Sr₂ZnCu₂(SO)₂ is a semiconductor. Its gap is 2.7 eV.

Consider InSbMoO₆, which has a gap of about 2.9 eV.

CuSeO₃ is known to have a gap of 3.9 eV.

Bi₅O₇I is a semiconductor whose gap is 2.59 eV.

Cr₂O₃ is a wide-gap material. Its gap is 3.4 eV.

For Eu₂SiO₄, the gap is 2.5 eV.

Consider BaBi₄Ti₄O₁₅, which has a gap of approximately 3.3 eV.

C₂₂H₂₂N₂O₂S₂ exhibits a gap of 2.73 eV.

The accepted value for the gap of Na₃BiO₄ is around 2.61 eV.

LiVCuO₄ is a semiconductor. Its gap is 2.15 eV.